Some typical values of the bandgap are 0 eV for SbTa3, 1.5 eV for CuTaN2, 4.0 eV for NaTaO3, 0 eV for TaSi2, 2.35 eV for SrCaTa2(NO2)2 and 0 eV for Ta2PdSe6.